As4U3 is a metal, with no band gap.

USn3 is a metal ($E_g$ = 0 eV).

UIn3 has a band gap of 0 eV. It is a metal.

UIr3B2 has a band gap of 0 eV. It is a metal.